Measured properties

| composition | value [GPa], measured |
|---|---|
| CeAlSi (I41md, powder, tetragonal noncentrosymmetric I41md): pressure-induced structural phase transition | 40 |
| MoTe2 (Pmn21, Td orthorhombic to 1T' monoclinic, 135 K): Td to 1T' on pressure increase at 135 K (about 0.4 GPa on decrease) | 0.8 |
| Na2OsO4 (P-62m, hexagonal): semiconductor-to-metal transition | 23 |
| BN (P63mc, powder, 295 K): Resistance of wurtzite BN's cell volume to pressure, -V dp/dV at zero pressure (isothermal bulk modulus), fitted to volumes measured up to about 20 GPa at room temperature with dB0/dp fixed at 4 (positive means the volume shrinks under pressure; uncertainty 5 GPa) | 392 |
| Th (Fm-3m): Pressure at which fcc Th metal transforms to the body-centred tetragonal (I4/mmm) phase on compression (bct is the stable phase above it) | 60 |
| CaC6 (R-3m, rhombohedral, 300 K): rhombohedral to higher-symmetry phase | 10 |
| OsO2 (P42/mnm): Pressure at which a rutile OsO2 crystal turns from metallic to insulating on compression, judged from resistance against temperature; its resistance rises with pressure (measured from 10 to 80 GPa; the crystal structure was not checked under pressure) | 44 |
| CuF2 (P21/c, powder, distorted rutile P21/c to distorted fluorite Pbca): P21/c to Pbca, on compression | 9 |
| Ga2Au (Fm-3m): Approximate pressure at which the melting temperature of AuGa2 reaches its minimum: it falls as pressure rises from ambient up to this pressure, and rises beyond it | 5.5 |
| Fe2TiO4 (Cmcm, powder, CaTi2O4-type post-spinel): onset of high-spin to low-spin crossover at distorted 6-fold Fe2+ sites (25% of Fe) | 40 |
| SiO2 (P3121, 873 K): Elastic constant C12 of quartz after heating changes it from trigonal alpha (P3121/P3221) to hexagonal beta (P6222/P6422), at 600 °C. An absolute value, not a difference; up from 6.5 GPa in the same crystal as alpha-quartz at 19 °C | 17.8 |
| SiO2 (P3221): Adiabatic bulk modulus (Voigt-Reuss-Hill) of SiO2 in the alpha-cristobalite (P41212) structure at room temperature; the value itself, against 38.4 GPa for quartz (P3221) | 16.4 |
| TiH2 (Fm-3m, powder): Pressure at or below which cubic fluorite TiH2 (Fm-3m) distorts to tetragonal I4/mmm on compression in a diamond anvil cell. An upper bound; compression is on all sides, not biaxial, and positive pressure is compressive | 0.6 |
| CuTe (Pmmn, orthorhombic Pmmn parent structure): CDW1 to CDW2 transition | 6.5 |
| CaO (Fm-3m, powder, 295 K): Pressure at which rocksalt (B1) CaO begins to turn into the CsCl-type (B2, Pm-3m) phase on compression at room temperature; the transition spans about 61.2 to 63.2 GPa | 61.2 |
| ZrS2 (P-3m1, powder, 1T trigonal (phase I)): phase I to phase II, hydrostatic | 5.4 |
| ZrO2 (Fm-3m, powder): Pressure above which zirconia with 8 mol% Y2O3 takes the cubic fluorite structure on compression at room temperature, judged by a single remaining Raman peak (reversible transition from the tetragonal phases) | 31 |
| La4Ni3O8 (I4/mmm, powder): Bulk modulus B0 of tetragonal T'-La4Ni3O8 from a Birch-Murnaghan fit to the cell volume against pressure at room temperature, in the low-pressure range (below about 10 GPa); both a and c shrink monotonically as pressure rises | 134 |
| B2Mo (P6/mmm): Pressure at which rhombohedral (R-3m) MoB2 begins to transform into AlB2-type (P6/mmm) MoB2 on compression at room temperature; the change is nearly complete at 90 GPa | 65 |
| Ga2Au (Fm-3m): Pressure at which cubic fluorite-type AuGa2 transforms on compression to the orthorhombic Pnma phase, by X-ray diffraction (uncertainty 4 GPa) | 10 |
| V4GaS8 (F-43m, 300 K): Approximate quasi-hydrostatic pressure (compression, not uniaxial stress) at which the optical gap of cubic GaV4S8 closes at 300 K; the gap falls with pressure from 200 meV at ambient pressure | 12.5 |
| ThO2 (Fm-3m): Approximate pressure at which the fluorite phase begins to transform on compression to a phase assigned as PbCl2-type (cotunnite), marked by seven new Raman peaks | 30 |
| BiTeI (P3m1, BiTeI-I (P3m1) to BiTeI-II (Pnma)): P3m1 to Pnma structural transition | 9 |
| K (Im-3m): Pressure at which compressed potassium changes from bcc (cI2) to fcc (cF4); bcc is stable below it and fcc above it | 11.6 |
| SmVO4 (I41/amd, powder, zircon-type to scheelite-type): zircon to scheelite transition from earlier Raman work | 6.5 |
| Bi (R-3m): Bulk modulus K0 of the bcc phase of Bi (high-pressure Bi-V, in place of R-3m), extrapolated to zero pressure by a Vinet fit to room-temperature compression data from 10 to 259 GPa (K0' = 5.8, V0 = 31.67 A^3 per atom); the value itself, not a change | 38.2 |
| ZnSe (F-43m, zinc blende): semiconductor-to-metal transition | 14.4 |
| Pb (Fm-3m): Pressure above which hcp lead (formed from fcc near 14 GPa) partly transforms to bcc at room temperature under non-hydrostatic compression; in helium no bcc formed up to 131 GPa | 107 |
| GaCuTe2 (I-42d): Pressure at which chalcopyrite (I-42d) CuGaTe2 transforms on compression to a sixfold-coordinated rock-salt-type phase; chalcopyrite is the stable form below it. The observed phase is reported only as rock-salt, with no Cu/Ga ordering (P4/mmm, R3m or I41/amd) identified | 9.4 |
| MnGeO3 (R-3): Pressure turns ilmenite-type MnGeO3 into the perovskite phase: intercept P0 at 0 degC of the linear phase boundary P = P0 - 0.0034 GPa/degC x T, measured between 700 and 1400 degC (uncertainty 0.6 GPa) | 16.5 |
| SnS2 (P-3m1, powder, 2H hexagonal): coupled structural-electronic transition, hydrostatic compression | 33.4 |
| CdF2 (Fm-3m, 295 K): Pressure above which cubic fluorite-type CdF2 (Fm-3m) is observed to transform to the orthorhombic cotunnite-type phase (Pnma) on compression at room temperature | 7 |